The valence and conduction bands of Ga2Se1.2Te1.8 are separated by around 1.3 eV.

For LaS0.108Se0.892F, Eg = 2.23 eV.

Cs₃AuP₂Se₈ is known to have a forbidden gap of 2.24 eV.

Trinickel tetraselenide is metallic, so its forbidden gap is 0 eV.

The forbidden gap of CsHgYSe₃ is 2.54 eV.

The conduction band of Na₄MgSi₂Se₆ lies 2.85 eV above its valence band.

Eg(Ba₂YInSe₅) = 2.31 eV.

HfS0.4Se1.6 and BaZnGeSe₄ have forbidden gaps of 1.35 and 2.46 eV, respectively.

Ag₂SnSe₃ is known to have a forbidden gap of 0.81 eV.